Cs(SbS₂)₂ is a semiconductor. Its forbidden gap is 2.05 eV. The conduction band of CsSnBr0.99Cl2.01 lies around 2.42 eV above its valence band. Cesium sodium indium chloride (Cs₂NaInCl₆) ($E_g$ = 4.9 eV) is a wide-gap material. What is the forbidden gap of CsCuTeS₃? It is approximately 2.15 eV. Cesium metavanadate (CsVO₃) exhibits a forbidden gap of 3.1 eV. For CsSnCl0.3Br2.7, $E_g$ = 1.87 eV. CLYB possesses a forbidden gap of 5.7 eV. How wide is the forbidden gap in CsCdAuS₂? It's 3.06 eV. The conduction band of caesium triiodide lies around 1.79 eV above its valence band. The forbidden gap of CsSn₂Br₅ is 3.3 eV.